Table 1. Band gap of some solids
Material	Eg (eV)
Cd0.245Hg0.755Te	0.14
CdDy2S4	2.5
Cd4SiS6	2.75
MnCd4Te5	1.72
CdTiO3	2.8
C2H8CdI2N4S2	3.83